Experimental results

C2H2OBr (Pbca, 298 K) by measurement -> unit cell a = 5.54 Å, b = 17.24 Å, c = 6.95 Å, 13.8 Å³ per atom
SrAlGeH (P3m1, powder, 295 K) by measurement -> unit cell a = 4.24 Å